What is the band gap of NdAl4Ge2Au? It has none, as it is a metal.

Mn2Au is a metal ($E_g$ = 0 eV).